C₄H₄N₆O₅
Forbidden gap: 2.45 eV

YNiBC
Forbidden gap: 0 eV

YbNi₂B₂C
Forbidden gap: 0 eV

V₈C₇
Forbidden gap: 0 eV

TmNi₂B₂C
Forbidden gap: 0 eV

C₃₀H₃₈N₂O₂S₂
Forbidden gap: 2.52 eV

BaC₆
Forbidden gap: 0 eV

B₄C
Forbidden gap: 2.09 eV

C₈H₂₂N₂O₂₀
Forbidden gap: 4.01 eV

C₂₈H₂₀F₄N₆
Forbidden gap: 0.81 eV